Bandgap
- LiMgP0.83V0.17O4: 3.9 eV
- As0.7P0.3: 0.28 eV